ReSi has a band gap of 0 eV. It is a metal.

SiAs's band gap is 1.45 eV.

W₅Si₃ has a band gap of 0 eV. It is a metal.

CeSi₂ is a metal ($E_g$ = 0 eV).

RuSiTa is a metallic conductor, and has no band gap.

Zr₂Ru₃Si₄ is a metal, with no band gap.

TaGe0.5Si1.5 is a metal ($E_g$ = 0 eV).

Another example is Ag₂SrSiS₄, with a band gap of 2.08 eV.

Tl₄SiS₄ has a band gap of 2.2 eV.

What is the band gap of SiC (α)? It is 3.0 eV.